For Pd₁₇Se₁₅, the band gap is zero. E_g(Eu₃Ag₂Ge₂Se₈) = 2.0 eV. RhSe₃ is known to have a band gap of 0.7 eV. Take the band gap of Bi₂TeSe₂ to be 0.25 eV. The band gap in barium triselenide (BaSe₃) amounts to about 1.6 eV. How wide is the band gap in LiGaGe₂Se₆? It's approximately 2.64 eV. Pb₂V₃Se₅O₁₈ (E_g = 3.14 eV) is a wide-gap material. LiH₃(SeO₃)₂ is a wide-gap material with a band gap of approximately 4.9 eV. The accepted value for the band gap of AgAlP₂Se₆ is about 2.42 eV. Triiron tetraselenide is a metal (E_g = 0 eV).